Reported measurements

## KAlSiO4 (P31c, trigonal kalsilite, stuffed tridymite type)
Measured results
unit cell: a = 5.16 Å, c = 8.71 Å

## CoSb2(H4O3)6 (P3)
Measured results
unit cell: a = 16.105 Å, c = 9.851 Å

## Sb2P3H3O9 (P-1)
Measured results
unit cell: 13.85 Å³ per atom

## LuSF (P4/nmm, powder, 293 K)
Measured results
unit cell: a = 3.694 Å, c = 6.808 Å

## NdCoO3 (Pnma, powder, orthorhombic perovskite, Pbnm setting, 300 K)
Measured results
unit cell: a = 5.348 Å, b = 5.332 Å, c = 7.551 Å

## AgInSe2 (I-42d, chalcopyrite)
Measured results
unit cell: a = 6.1 Å, c = 11.7 Å

## Pd0.4Ag0.6 (Fm-3m)
Measured results
unit cell: a = 4.004 Å

## CaTiN2 (Pmmn, 293 K)
Measured results
unit cell: c = 7.542 Å

## La3SbO3 (C2/m, 293 K)
Measured results
unit cell: a = 13.856 Å, b = 4.105 Å, c = 12.343 Å

## Ba2B6H4O13 (P21, 296 K)
Measured results
unit cell: 9.86 Å³ per atom

## Ni2Ag3O4 (P63/mmc)
Measured results
unit cell: a = 2.933 Å, c = 28.313 Å, 11.72 Å³ per atom

## K3ReC4N4O2 (P-1)
Measured results
unit cell: 19.01 Å³ per atom